compound	value (measured) [K]
Ce(CuGe)2 (I4/mmm, powder): Néel temperature (antiferromagnetic order) of CeCu2Ge2 with no Si, the reference point of the Si-for-Ge series	4.35
CoS2 (Pa-3): Curie temperature at ambient pressure, below which the Co spins order ferromagnetically (second-order transition)	121